The bandgap is 8.18 eV in RbBe2BO3F2, against 2.2 eV in NiMoO4 (C2/m).